Reported measurements

compound, source, unit cell
"Co2SeO3F2 (Pnma, 293 K)", experimental, "a = 7.266 Å, b = 10.001 Å, c = 5.356 Å, 12.16 Å³ per atom"